Mercury(II) sulfate is known to have a bandgap of 4.13 eV. Ba₃LaNb₃O₁₂ exhibits a bandgap of 4.07 eV. Neodymium stannate exhibits a bandgap of 3.5 eV. Cu₆Ge₆O₁₈ (Eg = 3.47 eV) is a wide-gap material. Red lead (Pb₃O₄) (Eg = 2.14 eV) is a semiconductor. Strontium indate exhibits a bandgap of around 3.6 eV.